Band gap
- K₂ZnSe₂: 3.4 eV
- Zn₃Ga₂Te₆: 1.53 eV
- ZnSiP₂: 2.1 eV
- Zn₄B₆O₁₂Se: 4.42 eV